Experimental results

composition, source, value [1]
"Co(NiS2)2 (Fd-3m, powder, 573 K): Ni-on-Co antisite content at 300 °C: refined Ni fraction of the octahedral (16d) site, ±0.006, with the tetrahedral site fixed at full Ni. It is 0.5 in ideal inverse-spinel CoNi2S4 and any excess is Ni in place of Co; it is 0.511 at 25 °C and rises gradually on heating above 200 °C", measured, 0.527
"TiH2 (I4/mmm): Pressure derivative of the bulk modulus, dK/dP at zero pressure (positive means stiffening under compression), of tetragonal TiH2, from a third-order Birch-Murnaghan fit of cell volume against pressure up to 90 GPa that gave K0 = 142(7) GPa", measured, 3.3
"CdS (Fm-3m): Pressure derivative B0' = dB/dP of the bulk modulus of rock-salt CdS at zero pressure, from its measured room-temperature compression curve, with B0 = 86.7 GPa (positive: the crystal stiffens as pressure rises)", measured, 4.36
"P (R-3m, 298 K): Internal coordinate u of the atom at (u,u,u) in A7 phosphorus under 6.05 GPa of hydrostatic pressure at 298 K (0.25 is the simple-cubic limit; it rises to 0.2351 at 9.72 GPa)", measured, 0.2342